Al0.08In1.92Se3 exhibits a band gap of 1.8 eV.

What is the band gap of KInSnS4? It is around 2.3 eV.

In4S5 is characterized by a band gap of 0.9 eV.

Consider In(PO3)3, which has a band gap of 5.6 eV.